Laboratory data

SiB2Mo5 (I4/mcm, polycrystal, calorimetric) was studied experimentally, and its Debye temperature equals 515 K.